Laboratory data

| composition | refractive index, experimental |
|---|---|
| Mg3SiO4F2 (Pnma, powder, at 589 nm, greatest principal value) | 1.57 |
| CaSO4 (Cmcm, powder, at 589 nm, least principal value) | 1.57 |
| SrO (Fm-3m, at 600 nm) | 1.8695 |
| PbIn6Te10 (P3221, at 2000 nm, in the basal plane) | 3.07 |
| InSb (F-43m, at 10060 nm) | 3.95 |
| BO3H3 (P-1, at 589 nm, middle principal value) | 1.456 |
| Cd2SeS (P63mc) | 2.35 |
| CuGa0.95In0.05S2 (I-42d, at 886 nm, chalcopyrite, along c, 300 K) | 2.574 |